Copper(I) thiocyanate (CuSCN) is known to have an energy gap of 3.5 eV. For CuBiS2, the energy gap is approximately 1.65 eV. The valence and conduction bands of CuHgSCl are separated by around 1.52 eV. Cu6Sn5 is a metal (Eg = 0 eV). The energy gap is 2.2 eV in Cu6PS5Br, against 1.97 eV in Nb0.78Ta0.22CuO3. LaCu5 has no energy gap: it is a metal. BiCuSO (Eg = 1.07 eV) is a semiconductor. The energy gap of NaZrCuSe3 is approximately 1.0 eV. The valence and conduction bands of CuTe2Cl are separated by around 1.2 eV.